| Crystal | Eg (eV) |
|---|---|
| mercury(II) sulfide | 2.0 |
| Cd4HgTe5 | 1.05 |
| HgBi2S4 | 1.41 |
| PbHg3Ti4O12 | 2.12 |
| Hg2Cl2 | 3.5 |
| mercury indium selenide | 1.45 |
| Cs2HgSn3Se8 | 1.96 |
| Lu0.5Ho0.5VO4 | 3.68 |
| HoFe0.5Cr0.5O3 | 1.94 |
| holmium orthoniobate | 4.93 |